Laboratory data

Hf5CuSn3 (P63/mcm, polycrystal) by measurement -> Vickers hardness 3.75 GPa
Ti (P63/mmc) by measurement -> Vickers hardness 0.886 GPa
AuSn4 (Aea2) by measurement -> Vickers hardness 0.63 GPa
AsS (P21/c, load 0.98 N) by measurement -> Vickers hardness 0.517 GPa
FeO (Fm-3m, polycrystal) by measurement -> Vickers hardness 3.5 GPa
TiN (Fm-3m) by measurement -> Vickers hardness 18 GPa
Ir0.93Pt0.03Cu0.01Te1.98S0.04Bi0.01 (P-3m1) by measurement -> Vickers hardness 1.06 GPa
Y2SiO5 (C2/c, polycrystal) by measurement -> Vickers hardness 5.3 GPa
Fe5SiB2 (I4/mcm, polycrystal) by measurement -> Vickers hardness 12.7 GPa
HfC (Fm-3m) by measurement -> Vickers hardness 26.1 GPa
Nb0.9947Rh0.0053 (Im-3m, load 9.81 N, 300 K) by measurement -> Vickers hardness 1.04 GPa
Ti2AlC (P63/mmc, polycrystal, load 9.8 N) by measurement -> Vickers hardness 3.5 GPa
Ag3AsS3 (R3c, load 0.196 N) by measurement -> Vickers hardness 1.01 GPa
FePd (Fm-3m, load 2.94 N) by measurement -> Vickers hardness 1.72 GPa
V3Ge (Pm-3n, polycrystal) by measurement -> Vickers hardness 7.9 GPa
CrB4 (Pnnm) by measurement -> Vickers hardness 23.3 GPa